| formula | unit cell, lab-measured |
|---|---|
| Ca0.98Mn0.992Mg0.022Fe0.006C2O6 (R-3c) | a = 4.873 Å, c = 16.349 Å |
| Ca0.997Sr0.003CO3 (Pnma) | a = 5.742 Å, b = 4.96 Å, c = 7.964 Å |
| InCuPO5 (Pnma) | a = 7.745 Å, b = 6.61 Å, c = 7.306 Å, 11.69 Å³ per atom |
| CuTe2Cl (P21/c) | a = 8.207 Å, b = 4.935 Å, c = 15.279 Å |
| TiSi2 (P6422, film) | a = 4.69 Å, c = 6.49 Å |
| SiO2 (Cmc21, 150 K) | a = 13.824 Å, b = 17.42 Å, c = 5.052 Å, 16.90 Å³ per atom |
| Y2Co12P7 (P-6, powder) | c = 3.609 Å |
| Ho2CoMnO6 (P21/c, powder, 295 K) | a = 5.225 Å, b = 5.568 Å |
| Cu12Sb4S13 (I-43m) | a = 10.329 Å |
| RbCrH4C4O10 (C2/m, 293 K) | 12.22 Å³ per atom |
| RbB3O5 (P212121) | a = 6.24 Å, b = 8.438 Å, c = 8.719 Å, 12.75 Å³ per atom |
| C12H28NiP2Se4 (P21/c, 100 K) | 10.85 Å³ per atom |